| formula | unit cell, lab-measured |
|---|---|
| Ni1.02O2 (P-3m1) | a = 2.81 Å, c = 4.35 Å |
| Mn2FeO4 (I41/amd, 295 K) | a = 5.91 Å, c = 8.91 Å |
| FeAs2H6NO8 (P-1, 298 K) | 10.1 Å³ per atom |
| ZnC6O9N9H14 (P-1, 291 K) | 9.7 Å³ per atom |
| Ca0.5Pr0.5MnO3 (Pnma) | a = 5.4 Å, c = 5.39 Å |
| DyPo (Fm-3m) | a = 6.21 Å |
| CeCuMg (P-62m) | a = 7.67 Å, c = 4.16 Å |
| NaC6O9NH10S (P-1, 296 K) | 9.9 Å³ per atom |
| Li3NbO4 (I-43m, 295 K) | a = 8.41 Å, 9.3 Å³ per atom |
| Ce3Sn13Rh4 (Pm-3n) | a = 9.71 Å, 22.9 Å³ per atom |
| NbCoTe2 (Cmce) | a = 7.84 Å, b = 14.43 Å, c = 6.24 Å, 22.1 Å³ per atom |
| Gd2Al3.05Ge3 (R-3c) | a = 7.27 Å, c = 88.58 Å |
| YB6O12 (R3c, 100 K) | a = 8.35 Å, c = 20.58 Å, 10.9 Å³ per atom |
| CaCu1.7As2 (I4/mmm, 295 K) | a = 4.11 Å, c = 10.19 Å |
| Ti1.02Al1.974Si0.006 (I41/amd) | a = 3.97 Å, c = 24.31 Å |
| C10H4Br4N2 (Cc, 110 K) | a = 8.11 Å, b = 20.38 Å, c = 8.27 Å |
| Co1.25Ge (P213, 295 K) | a = 4.64 Å |
| CePd2.02Ge1.98 (I4/mmm, ThCr2Si2-type tetragonal) | a = 4.34 Å, c = 10.03 Å |
| TeC6N2F4 (P-1, 173 K) | 13.8 Å³ per atom |
| Fe4O5 (Cmcm) | a = 2.9 Å, b = 9.82 Å, c = 12.58 Å, 9.9 Å³ per atom |
| RbAu (Pm-3m) | a = 4.11 Å |
| ZrC0.74O0.14 (Fm-3m) | a = 4.68 Å |
| GdNi4.5Cu0.5 (P6/mmm) | a = 4.92 Å, c = 3.97 Å |
| HoAu2 (I4/mmm) | a = 3.68 Å, c = 8.94 Å, 20.1 Å³ per atom |
| YbSiAu (Imm2) | a = 4.4 Å, b = 7.02 Å, c = 7.57 Å, 19.5 Å³ per atom |
| Cd0.9Mn0.1Te (F-43m, doped, zinc blende) | a = 6.47 Å |
| ZrTi(PbO3)2 (P4mm) | a = 4.03 Å, c = 4.14 Å |
| V3O5 (P2/c) | a = 9.85 Å, b = 5.04 Å, c = 6.99 Å |
| Mn2As (P4/nmm, tetragonal Cu2Sb-type) | a = 3.78 Å, c = 6.28 Å |
| ErSeClO3 (Pnma) | a = 7.18 Å, b = 6.89 Å, c = 8.72 Å, 18.0 Å³ per atom |
| YCo4B (P6/mmm) | a = 5.02 Å, c = 6.89 Å, 12.5 Å³ per atom |
| Rb2TaCl6 (Fm-3m, powder, cubic K2PtCl6-type, 300 K) | a = 10.07 Å |